Lanthanum(III) bromide (LaBr3) has a 5.3 eV band gap. The band gap of Hg3AsS4Br is about 2.43 eV. AsSBr's band gap is around 2.5 eV. CsPb2Cl3.57Br1.43 has a wider band gap (4.1 eV) than CsCu2Br3 (3.89 eV). CsSn0.28Ge0.72Br3 is a semiconductor with a band gap of about 2.3 eV. The valence and conduction bands of Cs2SnCl2.97Br3.03 are separated by around 3.59 eV. Rb2ZrCl4Br2 exhibits a band gap of around 3.78 eV. Ba1.812H2.618Br is characterized by a band gap of approximately 3.1 eV. CuAlBr3Cl is a wide-gap material whose band gap is 4.39 eV.